{"formula": "C16H10CoN12 (C2/m, 293 K)", "source": "measured", "unit cell": "11.77 Å³ per atom"}